PdSe2 (C2/c) by measurement -> unit cell a = 10.928 Å, b = 4.154 Å, c = 6.71 Å
Fe1.75Mn0.25CrAl (Fm-3m) by measurement -> unit cell a = 5.791 Å
H2PbC4O4 (P21/c, 293 K) by measurement -> unit cell 12.17 Å³ per atom
LiU4P3O20 (P21/c) by measurement -> unit cell 14.66 Å³ per atom
Rb2PuCl6 (P63mc, powder) by measurement -> unit cell a = 7.377 Å, c = 11.88 Å
Al(HO)3 (P212121) by measurement -> unit cell b = 5.14 Å
GaPO4 (C2221, powder) by measurement -> unit cell a = 6.988 Å, b = 6.962 Å, c = 6.877 Å
Eu2O2Se (P-3m1, 100 K) by measurement -> unit cell a = 3.902 Å
Co0.96Fe0.02Ni0.01Sb0.99As0.01S (Pmn21) by measurement -> unit cell a = 3.603 Å, b = 4.868 Å, c = 5.838 Å
C6H8O6N (P-1, 293 K) by measurement -> unit cell 9.24 Å³ per atom
CH5O4N6Cl (P21/c, 193 K) by measurement -> unit cell 10.30 Å³ per atom
SiO2 (Cm, 298 K) by measurement -> unit cell 18.43 Å³ per atom
Mg0.8Cu0.2Cr2O4 (Fd-3m, cubic spinel, 295 K) by measurement -> unit cell a = 8.33 Å
WSe2 (P63/mmc, monolayer, monolayer 1H (trigonal prismatic), 5 K) by measurement -> unit cell a = 3.29 Å
Ni0.75Ti0.75Ta1.5O6 (P42/mnm) by measurement -> unit cell a = 4.695 Å, c = 9.083 Å
Na2Li18Ge17 (P31m, 123 K) by measurement -> unit cell a = 17.09 Å, c = 8.078 Å, 18.41 Å³ per atom
NaMgF3 (Pnma, 250 K) by measurement -> unit cell a = 5.486 Å, b = 7.66 Å, c = 5.354 Å, 11.25 Å³ per atom
Ta (P-421m) by measurement -> unit cell a = 10.201 Å, c = 5.308 Å, 18.41 Å³ per atom
LiTaGeO5 (C2/c, 293 K) by measurement -> unit cell 12.53 Å³ per atom
YRh4Ge2 (Pnma) by measurement -> unit cell a = 11.364 Å, b = 4.183 Å, c = 9.101 Å
Ni3N (P6322, powder) by measurement -> unit cell a = 4.594 Å, c = 4.325 Å
CuS2 (P21, 293 K) by measurement -> unit cell 15.50 Å³ per atom
H2C2O (P212121, 200 K) by measurement -> unit cell a = 5.372 Å, b = 6.882 Å, c = 10.838 Å, 10.02 Å³ per atom
Gd3Cu4Sn4 (Immm) by measurement -> unit cell a = 4.474 Å, b = 6.946 Å, c = 14.737 Å, 20.82 Å³ per atom
C8H6N4OS (P-1, 293 K) by measurement -> unit cell 11.24 Å³ per atom
C4H8O5N2 (Pnma, 217 K) by measurement -> unit cell a = 12.785 Å, b = 6.177 Å, c = 8.898 Å, 9.25 Å³ per atom
LiO2 (Fm-3m) by measurement -> unit cell a = 4.689 Å, 8.59 Å³ per atom
Te3SeO8 (P-1) by measurement -> unit cell 14.64 Å³ per atom
SnSb2Te4 (R-3m, trigonal layered R-3m, hexagonal setting, 300 K) by measurement -> unit cell a = 4.304 Å, c = 41.739 Å
SrCeCuS3 (Pnma, powder) by measurement -> unit cell a = 11.163 Å, b = 4.097 Å, c = 11.531 Å
KHgI3 (Pna21) by measurement -> unit cell a = 8.69 Å, b = 9.35 Å, c = 11.52 Å, 46.80 Å³ per atom
Co3BO5 (Pbam, ludwigite, orthorhombic, Pbam setting, 296 K) by measurement -> unit cell a = 9.274 Å